Table 9. Bandgap of some solids
Material	E_g (eV)
bismuth monobromide (BiBr)	0.22
cesium europium bromide	2.9